Laboratory data

composition, source, value [eV]
"Zr (P63/mmc): Solution energy of interstitial H (tetrahedral site) in hcp Zr, per H atom, relative to half an H2 gas molecule (negative means exothermic)", lab-measured, -0.66
"Ga2O3 (C2/m, film, 305 K): Franck-Condon (lattice relaxation) energy released after an electron is optically excited from the nitrogen acceptor at Ec-2.9 eV to the conduction band in beta-Ga2O3 (positive = vertical transition lies above the equilibrium one), for dilute N of 2e16 and 5e16 cm-3. The authors assign the level to N on oxygen site III", lab-measured, 1.4
"GaSb (F-43m, nanostructure): Band gap of GaSb in the wurtzite structure, about 0.1 eV wider than the 0.75 eV measured for zinc-blende GaSb in the same nanowire", lab-measured, 0.84
"GaAgS2 (I-42d, powder): Band gap with 20% to 100% of the Ag in AgGaS2 replaced by Cu: nearly constant at 2.34-2.35 eV across that range (upper end given; the gap itself, not a shift)", lab-measured, 2.35
"BeO (P63mc): Peak photon energy of the broad emission of the relaxed small-radius exciton bound to Zn on a Be site in BeO (350 ppm Zn); the host's self-trapped exciton emits higher, at 6.7 eV", lab-measured, 6
"InSe (P-6m2): Acceptor level that dominates transport above 180 K in Pb-doped InSe, as its height above the valence band top (positive is into the gap); the authors think the centres are probably defects or complexes due to Pb precipitated between the layers, not Pb on the In site", lab-measured, 0.48
"Ga2O3 (R-3c, film, 23 K): Peak photon energy of the below-gap luminescence band of corundum alpha-Ga2O3 tentatively assigned, by analogy with beta-Ga2O3, to donor-acceptor recombination from oxygen-vacancy donors to gallium-vacancy or oxygen-interstitial acceptors (an emission energy, not a level measured from a band edge)", lab-measured, 2.6
"LaB6 (Pm-3m, (110) face, 1600 K): Effective thermionic work function (Richardson constant fixed at 120 A/cm2 K2) of the (110) face of a thick crystal with B/La = 5.86, at 1600-1700 K", lab-measured, 2.64